K3Ir2O6 (R-3, 100 K) by measurement -> unit cell a = 10.79 Å, c = 10.51 Å, 16.1 Å³ per atom
NaErS2 (R-3m, powder) by measurement -> unit cell a = 3.94 Å
MnAlFe2 (Fm-3m) by measurement -> unit cell a = 5.84 Å
TmAgGe (P-62m) by measurement -> unit cell a = 7.06 Å, c = 4.15 Å